For Cs3Bi2I6Br3, $E_g$ = 2.05 eV.

Going from Bi2Mo0.94W0.06O6 to BiGaTeO6, the forbidden gap rises from 2.56 eV to 3.49 eV.

For Bi1.5Sb0.5Te1.7Se1.3, the forbidden gap is around 0.24 eV.

Bi2S3 is a semiconductor. Its forbidden gap is about 1.3 eV.

PbBi2O6 is characterized by a forbidden gap of approximately 1.92 eV.

Cs3Sb1.48Bi0.52Cl9's forbidden gap is about 2.83 eV.

SrPd2Bi2 has a forbidden gap of 0 eV. It is a metal.

The accepted value for the forbidden gap of YPdBi is 0.1 eV.

The accepted value for the forbidden gap of Bi12SiO20 is about 3.25 eV.